Experimental results

Task: give the experimental result for Mo2N (I41/amd, powder, 298 K).
Answer: formation enthalpy -69.61 kJ/mol

Q: What formation enthalpy has been measured for LiCl (Fm-3m, 298 K)?
A: -407.9 kJ/mol.

Task: give the experimental result for YAu2 (I4/mmm).
Answer: formation enthalpy -253.8 kJ/mol

Q: What formation enthalpy has been measured for AlCl3H12O6 (R-3c)?
A: -2692 kJ/mol.

Task: give the experimental result for ZrS3 (P21/m, powder).
Answer: formation enthalpy -619.8 kJ/mol

Task: give the experimental result for NaBr (Fm-3m, 298 K).
Answer: formation enthalpy -359.9 kJ/mol

Q: What formation enthalpy has been measured for KP(HO2)2 (I-42d, 298.15 K)?
A: -1568 kJ/mol.

Task: give the experimental result for NiIn (P6/mmm, at 298 K).
Answer: formation enthalpy -47.3 kJ/mol

Q: What formation enthalpy has been measured for Y5Pb3 (P63/mcm)?
A: -518.4 kJ/mol.

Task: give the experimental result for PtF4 (Fdd2, at 298 K, by solution calorimetry).
Answer: formation enthalpy -681.2 kJ/mol

Task: give the experimental result for NaBF4 (Cmcm, 298 K).
Answer: formation enthalpy -1843 kJ/mol

Task: give the experimental result for La3Zn22 (I41/amd, powder, 298 K).
Answer: formation enthalpy -647.4 kJ/mol

Task: give the experimental result for Si3N4 (P63, powder, 298.15 K).
Answer: formation enthalpy -828 kJ/mol

Task: give the experimental result for MnAs (P63/mmc, powder).
Answer: formation enthalpy -56.91 kJ/mol

Q: What formation enthalpy has been measured for Al3V (I4/mmm, 298 K)?
A: -111.2 kJ/mol.

Q: What formation enthalpy has been measured for Co2(CO)8 (P21/m, 298 K)?
A: -1209 kJ/mol.